Table 5. Band gap of some solids
Material	E_g (eV)
Ga0.90In0.10Se	1.92
LaS1.86Se0.14	2.5
KCeSe4	1.59
SnS0.4Se1.6	1.41
InSe	1.25
PbSe	0.27